Some typical values of the band gap are 1.9 eV for Ga0.51In0.49P and 2.09 eV for Ga0.6In1.4Se3.